Forbidden gap
- TiSe2: 0.08 eV
- TlInSe2: 1.21 eV